| Crystal | Gap (eV) |
|---|---|
| KSF (K₂SiF₆) | 9.6 |
| KBiFe₂O₅ | 1.6 |
| iron thiosilicate (Fe₂SiS₄) | 1.54 |
| GdFe₂BiO₆ | 1.8 |
| LaFe₄Sb₁₂ | 0 |
| iron(II) pyroborate (Fe₂B₂O₅) | 3.6 |